Band gap
- In(PO3)3: 5.6 eV
- CdP4: 1.0 eV
- TlSbP2Se6: 1.68 eV
- CuP2: 1.55 eV